Experimental results

composition	thermal conductivity (measured) [W/(m K)]
Sc0.16Al0.84N (P63mc, 400 nm, along c, 295 K)	4.5
Zn0.67Mg0.33Se (P63mc, 295 K)	2.287
NbCoSn (F-43m, polycrystal, subtracted, 323 K)	9.8
LaPO4 (P21/c, polycrystal, 298 K)	3.61
Ce0.91Fe4Sb11.97 (Im-3, 97% dense, subtracted, 300 K)	1.28
NaAgGa6Te10 (R32, 95% dense, 298 K)	0.25
LiMgBi (F-43m, 300 K)	5.2
NiO (R-3m, 300 K)	30